Measured properties

Task: give the experimental result for C8H4Cl2CuN2S4 (C2/m, 298 K).
Answer: unit cell 14.65 Å³ per atom

Task: give the experimental result for Fe4As10PbO22 (P-1).
Answer: unit cell 15.02 Å³ per atom

Task: give the experimental result for TbH6C6O9 (Pnnm, 150 K).
Answer: unit cell a = 6.572 Å, b = 13.341 Å, c = 10.091 Å, 10.05 Å³ per atom

Task: give the experimental result for Ba3Y0.999Lu2.998Bi0.003O9 (R3).
Answer: unit cell a = 6.002 Å, c = 24.901 Å